Holmium nickel borocarbide (HoNi₂B₂C) has no gap: it is a metal.

The gap of Ca₅C₆₀ is 0 eV, as it is metallic.

V₂AsC is metallic, so its gap is 0 eV.

It takes about 3.37 eV to lift an electron across the gap of SnC₂(SN)₂.

Nb₆C₅ is metallic, so its gap is 0 eV.

The valence and conduction bands of FeC₂(SN)₂ are separated by 3.2 eV.